HgIBr has a bandgap of 2.7 eV. For Cs₂AgBr₂I, the bandgap is 3.53 eV. It takes about 2.36 eV to lift an electron across the bandgap of Cs₃Sb₂Br₉. CsSnCl0.3Br2.7's bandgap is approximately 1.87 eV. Eg(Cs1.96K0.04AgBiBr6) = 1.75 eV. The conduction band of CsPb₂Br₅ lies around 3.4 eV above its valence band.